TlFeSe₂'s band gap is about 0.68 eV. For Tl₇Sb₂, the band gap is zero. The band gap of Zr₃Tl is 0 eV, as it is metallic. What is the band gap of TlBiP₂Se₆? It is about 1.23 eV. Thallium chloride is a wide-gap material. Its band gap is 3.2 eV. TlBiP₂S₆ is a semiconductor with a band gap of 1.81 eV.